Laboratory data

## Al2O3 (C2/m, powder): Slope db/dx of the lattice constant b of monoclinic (AlxGa1-x)2O3 with the Al cation fraction x, from a linear fit on the Ga-rich side; negative means b shrinks as Al replaces Ga, and so grows as Ga replaces Al
Experimental results
value: -0.13 A per unit Al fraction x